Another example is ZrIrSb, with an energy gap of approximately 1.9 eV. For LaIr₅, the energy gap is zero. Ir₂Y is a metallic conductor, and has no energy gap. Ir₅Th is a metallic conductor, and has no energy gap. What is the energy gap of IrTi? It has none, as it is a metal. The energy gap of CeIr₅ is 0 eV, as it is metallic. What is the energy gap of CeIr₃B₂? It has none, as it is a metal. The conduction band of IrSb₂ lies around 0.98 eV above its valence band. Bi₂Ir is a metallic conductor, and has no energy gap. What is the energy gap of IrOsY? It has none, as it is a metal.